| Crystal | $E_g$ (eV) |
|---|---|
| ZnSb2O6 | 3.38 |
| LaTa3O9 | 3.87 |
| Mn2V2O7 | 1.75 |
| Zn3Pb3TeP2O14 | 4.9 |
| SrNb2O6 | 4.18 |
| Bi12GeO20 | 3.25 |
| Bi2OS2 | 0.99 |
| Bi0.6Dy0.4VO4 | 2.62 |
| SrO | 5.8 |
| CrNbO4 | 2.39 |